For Cu2GeS2.4Se0.6, $E_g$ = 1.57 eV. CoGeTe has a band gap of around 0.6 eV.